HgMg2 has a band gap of 0 eV. It is a metal.

It takes about 2.7 eV to lift an electron across the band gap of HgIBr.

Cd0.2595Hg0.7405Te's band gap is 0.16 eV.

Hg2TeBr3 has a wider band gap (2.03 eV) than Hg5In2Te8 (0.7 eV).

Cu2HgGeS4 has a band gap of approximately 1.6 eV.

TlHgCl3 is characterized by a band gap of approximately 2.74 eV.

Hg3Bi2S2Cl8 has a 3.26 eV band gap.

KHgSbSe3 is a semiconductor. Its band gap is about 1.85 eV.

Li2HgSnSe4 possesses a band gap of 1.93 eV.